Zinc cyanamide is known to have an energy gap of about 4.32 eV. For C22H22N2O2S2, the energy gap is about 2.73 eV. The energy gap of Al5C3N is 2.2 eV. Ba2Si5N8 possesses an energy gap of 4.43 eV. For CsHgNCl2O3, the energy gap is 3.1 eV. $E_g$(Cd2NF) = 2.48 eV.